Band gap
- Li0.031Ni0.969O: 3.84 eV
- YbNi2Ge2: 0 eV
- nickel phosphorus triselenide: 1.2 eV
- DyNiSb: 0.13 eV